{"formula": "Y2.1Te3 (Fddd)", "source": "experimental", "unit cell": "b = 12.2 Å"}
{"formula": "SrOs4As12 (Im-3, powder, filled skutterudite)", "source": "experimental", "unit cell": "a = 8.561 Å"}